Going from Ti0.99Cu0.01O2 to RbNdTa2O7, the band gap rises from 3.08 eV to 4.54 eV.

Take the band gap of CsNdTa2O7 to be 4.4 eV.

The band gap of magnesium molybdate (MgMoO4) is 4.97 eV.